For LuAu, the band gap is zero.

Cs3AuP2Se8 possesses a band gap of 2.24 eV.

AuGa is a metallic conductor, and has no band gap.

RbAu(IO3)4 has a 2.5 eV band gap.

The valence and conduction bands of AuTeI are separated by approximately 0.9 eV.

Cs2Au2I6 is known to have a band gap of about 1.31 eV.

Au2Pb has no band gap: it is a metal.

What is the band gap of AuAl? It has none, as it is a metal.

AsHfOs is metallic, so its band gap is 0 eV.

For RuAs2, Eg = 0.8 eV.